Cu2ZnSn0.5Si0.5S4 is a semiconductor. Its band gap is 1.7 eV. With a band gap of around 3.52 eV, Sr2ZnSn2OS6 is a wide-gap material. Another example is Ca2SnS4, with a band gap of 2.32 eV. It takes around 0.21 eV to lift an electron across the band gap of Sn1.03Te.